| Compound | Energy gap (eV) |
|---|---|
| CsIO2F2 | 4.5 |
| Cu3V2O8 | 2.0 |
| LiInO2 | 4.0 |
| YbFeO3 | 2.1 |
| BaSr2Sc2Cu2S2O5 | 3.21 |
| Pr4Se3O4 | 1.87 |
| TiSnO3 | 1.82 |
| Li2MgGeO4 | 5.47 |
| LiNiO2 | 0.4 |
| Bi2ZnOB2O6 | 3.03 |